Eg(BaZr0.92Fe0.08O3) = 3.2 eV. The conduction band of Cu2BaGeS4 lies approximately 2.49 eV above its valence band.